Barium metaniobate is a wide-gap material with a band gap of about 3.77 eV.

Niobium germanium carbide (Nb2GeC) is a metal, with no band gap.

Pentaniobium trisilicide is a metal, with no band gap.

The band gap of NbNi2Ga is 0 eV, as it is metallic.

Another example is AgNb0.35Ta0.65O3, with a band gap of around 3.0 eV.

What is the band gap of Nb4AlC3? It has none, as it is a metal.

Nb5Se4 is a metal (Eg = 0 eV).

Another example is samarium niobate (SmNbO4), with a band gap of 4.95 eV.

It takes 4.18 eV to lift an electron across the band gap of strontium metaniobate.

What is the band gap of niobium metal? It has none, as it is a metal.